Dialuminum triselenide is a wide-gap material. Its band gap is 3.1 eV. Another example is Na6ZnSe4, with a band gap of 3.0 eV.